Table 9. Band-gap energy of some solids
Material	Eg (eV)
Na6Cd7S10	2.62
cadmium tin arsenide	0.26
cadmium gallium oxide	3.5
Cd2Hg2Br2S2	2.41
Zn0.83Cd0.17Se	2.49
Cd0.56Mg0.44Se	2.7
cadmium orthogermanate	3.15
CdAg2(PS3)2	2.49
cadmium(II) iodide (CdI2)	3.5
YbCdSn	0